With an energy gap of 7.5 eV, YAl3(BO3)4 is an insulator. What is the energy gap of HfNi2Al? It has none, as it is a metal. CeAl4Ni is a metallic conductor, and has no energy gap. Take the energy gap of CuAlBr4 to be approximately 4.39 eV. ZrAl is metallic, so its energy gap is 0 eV. Al23O27N5 is characterized by an energy gap of 6.2 eV. For Al2Se3, E_g = 3.1 eV. Al2Ru exhibits an energy gap of 0.3 eV. For Cu2MnAl, the energy gap is zero. Li5AlSe4 is characterized by an energy gap of about 3.65 eV.